Some typical values of the band-gap energy are 0 eV for La7Pd3, 0 eV for Pd3Bi2Se2, 0 eV for Ta2PdSe6, 0 eV for Pb2Pd, 0.2 eV for palladium(II) selenide, 0 eV for Te2Pd, 0 eV for Al2NpPd5, 0 eV for PdSn2, 0.05 eV for LaPdBi and 0.65 eV for palladium diphosphide (PdP2).